The accepted value for the band gap of KGaGeSe₄ is about 2.32 eV.

The band gap in Ga1.04In0.96P2 amounts to 1.9 eV.

HfV₂Ga₄ is metallic, so its band gap is 0 eV.

La3Ga5.5Nb0.5O14 is characterized by a band gap of about 3.95 eV.

Copper gallium sulfide (CuGaS₂) is known to have a band gap of 2.43 eV.

What is the band gap of Al(FeB)₂? It has none, as it is a metal.

It takes 0.55 eV to lift an electron across the band gap of PbFe₂Te₄.

Iron oxychloride (FeOCl) has a band gap of around 1.9 eV.

Copper iron tin sulphide (Cu₂FeSnS₄) is characterized by a band gap of 1.5 eV.

Eg(BaFe₂S₃) = 0.16 eV.